Values from experiment

When Ni2MnSn (Fm-3m, L2_1 Heusler, 3 K) is measured, the saturation moment per atom is 1 μB.

Researchers measured Fe3NiN (Pm-3m, powder) and found that its saturation moment per atom is 1.43 μB.

Researchers measured Mn1.7Fe1.3Sn (P63/mmc, 5 K) and found that its saturation moment per atom is 1.176 μB.